The gap is 1.56 eV for Lu2NiMnO6 and 0 eV for LuRh5.